Eg(LaSO) = 2.56 eV.

Ag2MnSnS4 has a gap of 2.0 eV.